Na2SrSiS4
Band gap: 3.87 eV

EuIr2Si2
Band gap: 0 eV